Ba2MgMoO6 (E_g = 2.7 eV) is a semiconductor. Ba8Si46 has a gap of 0 eV. It is a metal.